ZnPS3 is a wide-gap material whose band gap is about 3.4 eV. The band gap in Hg4BiS2Cl5 amounts to 2.52 eV.